Band-gap energy
- ScVO4: 3.49 eV
- CeO2: 3.2 eV
- Li0.016Ni0.984O: 3.85 eV
- Li2Nd2Ti3O10: 3.65 eV